Cr2CoO4 (Fd-3m, nanostructure): Ferrimagnetic Curie temperature of cubic CoCr2O4 nanoparticles with 50% of the Co replaced by Cu, up from 99 K with 25% replaced by measurement -> value 103 K
EuS (Fm-3m, film, 20 nm, (100) face): Ferromagnetic Curie temperature (upper limit from a Curie-Weiss fit) of a 20 nm thick (100)-oriented EuS film (the source quotes 16.7 K for bulk EuS) by measurement -> value 15.9 K
FeCo2Ge (Fm-3m, polycrystal): Curie temperature (ferromagnetic order) of the cubic Heusler solid solution Co2-xMnxFeGe with 5 Co atoms in 8 replaced by Mn (x = 1.25); 981 K is listed without Mn by measurement -> value 554 K
Cr2CdS4 (Fd-3m, powder): Ferrimagnetic ordering (Curie) temperature of spinel CdCr2S4 with 70% of the Cd replaced by Fe (Cd0.3Fe0.7Cr2S4) by measurement -> value 155 K
CaTiO3 (Pnma, powder): Temperature at which CaTiO3 changes from orthorhombic Pnma to tetragonal I4/mcm on heating at ambient pressure (octahedral-tilt transition) by measurement -> value 1520 K
Er(MnSi)2 (I4/mmm): Néel temperature (antiferromagnetic order) of Er0.4La0.6Mn2Si2, that is ErMn2Si2 with 60% of the Er replaced by La; La lowers it from 531 K in the La-free compound by measurement -> value 317 K
MnNi2Ge (Fm-3m, film): Ferromagnetic Curie temperature (+/- 10 K) of a pseudomorphic Ni2MnGe film on GaAs(001), elongated along [001] by in-plane epitaxial compression (a = 5.65 A, c = 5.897 A) rather than by uniaxial stress; absolute value, not a change by measurement -> value 330 K
CrCl3 (R-3, 6-layer polytype, film, 1 layer): Curie temperature of a single CrCl3 layer, below which it orders ferromagnetically with the moments in the plane (2D XY-like) by measurement -> value 12.95 K
NaMnF4 (P21/c, powder): Néel temperature (±0.5 K) below which the Mn spins order antiferromagnetically, with antiparallel coupling between adjacent MnF4 layers (magnetic cell doubled along a) and a weak ferromagnetic component by measurement -> value 13 K
NbSe2 (P63/mmc): Superconducting transition temperature of 2H-NbSe1.2S0.8 (40% of Se replaced by S, about 150 ppm Fe), down from 7.2 K without S by measurement -> value 3.3 K
Nb3Si (Pm-3n, polycrystal): Superconducting transition temperature (resistive midpoint) of A15 Nb3Si compressed to 88 GPa in a solid, nonhydrostatic medium, down from an onset of about 18 K at ambient pressure by measurement -> value 5.2 K
GaFe (R-3m, polycrystal): Cluster spin-glass freezing temperature of rhombohedral FeGa with half of the Fe replaced by Cr (Cr0.5Fe0.5Ga); no long-range magnetic order is found down to 2 K by measurement -> value 22 K
CrSiTe3 (R-3): Ferromagnetic Curie temperature with all the Si of CrSiTe3 replaced by Ge (isostructural CrGeTe3), from the zero-field specific-heat peak; up from 32.68 K in CrSiTe3 by measurement -> value 64.9 K
MnCoGe (P63/mmc, polycrystal): Ferromagnetic Curie temperature of the hexagonal (austenite) phase of MnCoGe with 12% of the Mn replaced by Fe, Mn0.88Fe0.12CoGe by measurement -> value 280 K
Gd (P63/mmc, film, 8 nm, (0001) face): Ferromagnetic Curie temperature of an 8 nm Gd(0001) film on W(110), as deposited at 300 K and unannealed (it rises to the bulk value on annealing) by measurement -> value 273 K
FeB (Pnma): Approximate ferromagnetic Curie temperature of Fe0.7Ni0.3B (30% of Fe replaced by Ni), from magnetisation; lowered from 590 K in FeB by measurement -> value 400 K
V2O3 (R-3c): Transition temperature on cooling of stoichiometric V2O3 (no V vacancies, the reference for V2-yO3) from the corundum paramagnetic metal to the antiferromagnetic insulator; 175 K on warming by measurement -> value 160 K
Mn2AlB2 (Cmmm): Néel temperature (antiferromagnetic order) with 64% of the Mn replaced by Fe by measurement -> value 320 K
CrCuSe2 (R3m): Cu-sublattice order-disorder (superionic) transition temperature with all Se replaced by S, CuCrS2, against 365 K in CuCrSe2 by measurement -> value 675 K
Cr2CoO4 (Fd-3m): Conical-spiral magnetic ordering temperature (collinear ferrimagnet to incommensurate conical spiral on cooling) of CoCr2O4 with half of the Co replaced by Fe2+ (Co0.5Fe0.5Cr2O4) by measurement -> value 20 K
Fe3Ge (Pm-3m): Curie temperature of cubic L1_2 Fe3Ge, below which the Fe spins order ferromagnetically (parallel) by measurement -> value 714 K
CuGeO3 (Pmma): Néel temperature of the antiferromagnetic order induced in CuGeO3 by replacing 0.91% of the Cu (not Ge) with Zn by measurement -> value 2 K
Fe3Ge (P63/mmc): Curie temperature of hexagonal D019 Fe3Ge: ferromagnetic order (Fe spins parallel) below it, paramagnetic above by measurement -> value 640 K
MgB2 (P6/mmm, powder): Superconducting transition temperature of MgB2 with a nominal 3% of the Mg replaced by Co (Mg0.97Co0.03B2), down from 38.2 K for the undoped sample by measurement -> value 35.7 K